| composition | refractive index, measured |
|---|---|
| ScAl9N10 (P63mc, 136 nm, at 1600 nm, in the basal plane) | 2.16 |